CuAlGaO4
Band gap: 1.87 eV

GaNb4Se8
Band gap: 0.12 eV

Y4GaSbS9
Band gap: 2.06 eV

LaMg6Ga6S16
Band gap: 3.0 eV